composition & method & value [degrees] \\
\hline
LaGaO3 (R-3c): Glazer tilt angle of the GaO6 octahedra about each pseudocubic axis (a-a-a-) in R-3c LaGaO3 at a hydrostatic pressure of 8.127 GPa (hardly changed from 6.56 degrees at 2.356 GPa; each is uncertain by 0.07) & experiment & 6.45 \\
Nb3Sn (Pm-3n, powder): Mean local tilt of nearest-neighbour Nb-Nb bonds away from the chain axis in Nb3Sn at 26 GPa hydrostatic pressure and room temperature, down from 6.5 degrees at 0.3 GPa (uncertainty 1 degree); a measure of local, including thermal, displacements, derived from the EXAFS bond length exceeding a/2, not a distortion of the average cubic structure & experiment & 3 \\
YTaO4 (P2/c, powder, I2 setting): Room-temperature monoclinic angle beta of the fergusonite M phase of YTaO4 (C2/c type) in the body-centred I2 setting, not the standard C setting; down from 96.329 degrees in the M' phase (P2/c, in its P2/a setting) & experiment & 95.525 \\
ReO3 (Pm-3m, powder): Re-O-Re bond angle in the Im-3 phase of ReO3 under a pressure of 8.01 GPa, bent from 180 degrees in Pm-3m by rotation of almost undistorted octahedra & experiment & 146.4 \\
Sb2Te (P-3m1, powder): Cell angle beta of Sb2Te-type Sb70Te30 with 5.0 at.% Sn, up from 90 degrees without Sn, as the dopant slightly shears the trigonal cell (refined in C2/m) & experiment & 90.11 \\